Laboratory data

composition	value (experimental) [1e-4 eV/K]
MnCd3Te4 (F-43m): temperature coefficient of the band gap	-5.98